MnAl2O4 (Fd-3m, by SQUID magnetometry, on a single crystal) | measured | Curie-Weiss temperature -139 K